Take the band gap of NaBiMoWO8 to be around 3.24 eV.

Another example is cesium iodate (CsIO3), with a band gap of 4.2 eV.

With a band gap of around 3.8 eV, Ba5Nb4O15 is a wide-gap material.

Gadolinium oxide (Gd2O3) has a wider band gap (5.3 eV) than lithium nickel oxide (LiNiO2) (0.4 eV).

Ba3SiO (Eg = 0.62 eV) is a semiconductor.

The conduction band of bismuth zirconate lies approximately 2.27 eV above its valence band.

Another example is mercury(II) sulfate, with a band gap of 4.13 eV.

CsBa2Nb3O10 possesses a band gap of around 3.25 eV.

What is the band gap of titanium oxybromide (TiOBr)? It is 1.65 eV.